| Material | Band gap (eV) |
|---|---|
| Ca₅Mg₄(VO₄)₆ | 2.59 |
| NaVO₃ | 3.1 |